| Compound | Eg (eV) |
|---|---|
| Eu(CdSb)2 | 0.52 |
| PrRu4Sb12 | 0 |
| PbSb2S4 | 1.13 |
| Y4GaSbS9 | 2.06 |
| Bi3SbO7 | 2.71 |
| Swarts reagent | 4.3 |